| Material | Gap (eV) |
|---|---|
| Ti0.95Zr0.05O2 | 2.81 |
| titanium(III) oxybromide | 1.65 |
| Ti0.9375V0.0625O2 | 2.91 |
| titanium(IV) nitride (Ti3N4) | 0.93 |